Experimental results

K3Nb3Ge2O13 (P-62m) by measurement -> unit cell a = 9.188 Å, c = 8.123 Å, 14.14 Å³ per atom
BaBOF3 (P21/c, 296 K) by measurement -> unit cell 12.93 Å³ per atom
Co2SiO4 (Pnma, 300 K) by measurement -> unit cell a = 10.3 Å, b = 6.003 Å, c = 4.782 Å, 10.56 Å³ per atom
Pr2Ga7Ni (I4/mmm) by measurement -> unit cell a = 4.275 Å, c = 10.311 Å
C8H6Br2CuN2 (C2/m, 138 K) by measurement -> unit cell 11.80 Å³ per atom
CaH4SO6 (C2/c) by measurement -> unit cell 10.28 Å³ per atom
C12H10Cl4N2O4Pt (P-1, 100 K) by measurement -> unit cell 12.29 Å³ per atom
MgCo6Ge6 (P6/mmm) by measurement -> unit cell a = 5.071 Å, c = 7.745 Å, 13.27 Å³ per atom
RbAg2Fe(VO4)2 (P-3, powder, 293 K) by measurement -> unit cell a = 5.483 Å, c = 7.383 Å
Yb (Fm-3m) by measurement -> unit cell a = 5.486 Å
LaTl3 (Pm-3m) by measurement -> unit cell a = 4.806 Å
Mg3H2S2O10 (P43212, 293 K) by measurement -> unit cell a = 7.454 Å, c = 12.885 Å, 10.53 Å³ per atom
H4C2O (P-1, 150 K) by measurement -> unit cell 9.13 Å³ per atom
C5H2NS2 (P21/c, 223 K) by measurement -> unit cell 14.19 Å³ per atom
BaTb2CoO5 (Immm, polycrystal) by measurement -> unit cell a = 3.756 Å, b = 5.825 Å, c = 11.557 Å
UMo13P9 (P-6m2) by measurement -> unit cell a = 10.806 Å, c = 3.314 Å, 14.57 Å³ per atom